For Nd2Sn2O7, $E_g$ = 3.5 eV.

Pb2NbO2(SeO3)2Cl is a wide-gap material with an energy gap of 3.67 eV.

Ba3GeO possesses an energy gap of 0.58 eV.

KZn2BO3Cl2 is known to have an energy gap of 6.39 eV.

ScV0.2P0.8O4 is a wide-gap material. Its energy gap is 4.18 eV.

The energy gap of MgWO4 is 4.06 eV.